Table 6. Band-gap energy of some solids
Material	Eg (eV)
Ti0.625Mo0.375	0
La2MoO6	3.65
TlMo6Se8	0
Mo6S8	0
NdMo6S8	0
AlMo3	0
NaEr(MoO4)2	3.69
In2Mo6Te6	0
Ag2Mo2O7	2.63
AgMo6Se8	0